For PuBe13, the band gap is zero. PuGa3 has a band gap of 0 eV. It is a metal. What is the band gap of PuRu2? It has none, as it is a metal. What is the band gap of PuPt3? It has none, as it is a metal. The band gap in Cs2PtBr6 amounts to 1.88 eV. LaPt2 is a metal, with no band gap. UPt4Ir is a metal ($E_g$ = 0 eV). NbPtGe is metallic, so its band gap is 0 eV. Pt3Th7 is a metal ($E_g$ = 0 eV). For CePtIn, the band gap is zero.